Some typical values of the band gap are 4.33 eV for Cs3ZnI5, 2.79 eV for Zn4In2S7, 1.53 eV for Zn3Ga2Te6 and 3.38 eV for lithium zinc thiophosphate (LiZnPS4).